The accepted value for the energy gap of Cs₂SnP₂Se₆ is around 2.06 eV. For ZrSnS₃, E_g = 1.16 eV. Sn₃Se₅S is characterized by an energy gap of 1.41 eV. Li₂ZnSnSe₄ possesses an energy gap of 2.0 eV. Na₂ZnSn₂S₆'s energy gap is around 2.71 eV. Zinc tin arsenide exhibits an energy gap of approximately 0.7 eV.